compound & method & elastic constant C44 [GPa] \\
\hline
MoNbV (Im-3m) & experiment & 47 \\
Fe0.21Ni0.79 (Fm-3m) & experiment & 138 \\
ZnS (F-43m, at room temperature, on a single crystal) & experiment & 46.1 \\
ZnSe (F-43m) & experiment & 41.2 \\
Ni54Mn23Al23 (Fm-3m, cubic Heusler parent phase (mixed L21+B2), 300 K) & experiment & 111 \\
Ti0.47V0.53 (Im-3m, 298 K) & experiment & 41.29 \\
Mg2SiO4 (Pnma) & experiment & 81.2 \\
FeSi (P213, 300 K) & experiment & 125.2 \\
Mn3Sn (P63/mmc, hexagonal kagome, antiferromagnetic, 300 K) & experiment & 52 \\
RbMnF3 (Pm-3m, at 300 K, by continuous-wave ultrasonic transmission) & experiment & 31.9 \\
Nd (P63/mmc, 295 K) & experiment & 15 \\
NaBr (Fm-3m, 4.2 K) & experiment & 10.7 \\
VN (Fm-3m, film) & experiment & 133 \\
YNi2B2C (I4/mmm, 300 K) & experiment & 64.4 \\
GaN (P63mc, doped, wurtzite, 300 K) & experiment & 99.3 \\
LiCl (Fm-3m, 300 K) & experiment & 24.95 \\
MgAl2O4 (Fd-3m, 293 K) & experiment & 154.6 \\
AlN (P63mc, film) & experiment & 124 \\
PbTe (Fm-3m, at 303 K) & experiment & 13.4 \\
ZnS (P63mc) & experiment & 28 \\
Fe0.71Ni0.29 (Fm-3m) & experiment & 113.1 \\
In4Se3 (Pnnm) & experiment & 16.6 \\
SiO2 (P42/mnm) & experiment & 258 \\
Ca3TaGa3Si2O14 (P321, 296 K) & experiment & 41.7 \\
K (Im-3m) & experiment & 1.88 \\
Se (P3121) & experiment & 18.3 \\
Fe0.311Ni0.689 (Fm-3m) & experiment & 127 \\
YbB12 (Fm-3m, by ultrasonic pulse echo, on a single crystal) & experiment & 177.4 \\
MoS2 (P63/mmc, few layer, 2H, 300 K) & experiment & 16.4 \\
Ti (P63/mmc, hcp alpha) & experiment & 47 \\
Kr (Fm-3m, 10 K) & experiment & 2.68 \\
Ba (Im-3m, 300 K) & experiment & 9.5 \\